Researchers measured GaP (F-43m, transverse) and found that its electron mass is 0.252 m_e.
Researchers measured Bi2Se3 (R-3m, rhombohedral, along c) and found that its electron mass is 0.3 m_e.
Researchers measured CuCl (F-43m) and found that its electron mass is 0.43 m_e.
Researchers measured Tl3SbS3 (R3m, 10 K) and found that its electron mass is 0.12 m_e.